ScAlAu2 is a metal, with no bandgap.

ScPdSb has a 0.23 eV bandgap.

RhSc is a metal ($E_g$ = 0 eV).

PdAuScAl is a metal, with no bandgap.